ThGa₄Co has no band gap: it is a metal.

The band gap of Sc₃CoC₄ is 0 eV, as it is metallic.

TiCo is a metallic conductor, and has no band gap.

CeCoSi has no band gap: it is a metal.

The valence and conduction bands of Co₂O₃ are separated by 1.8 eV.

The accepted value for the band gap of CoP₃ is 0.43 eV.